| Material | $E_g$ (eV) |
|---|---|
| stannic sulfide (SnS2) | 2.2 |
| PbGa2S4 | 2.38 |
| yttrium(III) sulfide (Y2S3) | 2.58 |
| NaHfCuS3 | 1.5 |
| arsenic(III) sulfide (As2S3) | 2.5 |
| Bi2OS2 | 0.99 |